Laboratory data

UTeO (P4/nmm, in a down-up-up-down pattern that doubles the cell, at 5 K, by neutron diffraction, on coaligned single crystals) | measured | magnetic order antiferromagnetic
CrO6OsSr2 (R-3, at 5 K, by neutron diffraction, on a powder) | measured | magnetic order ferrimagnetic
PdSb2Tb (P4/nmm, at 1.4 K, by neutron diffraction, on a powder) | measured | magnetic order antiferromagnetic
GdCo5 (P6/mmm, with the Gd moments antiparallel to the Co moments) | measured | magnetic order ferrimagnetic